Values from experiment

MnNi (P4/mmm) was studied experimentally, and its unit cell equals a = 2.61 Å, c = 3.49 Å, 11.89 Å³ per atom.

RbH4C3S3N3O (P-1, 299 K) was studied experimentally, and its unit cell equals 14.56 Å³ per atom.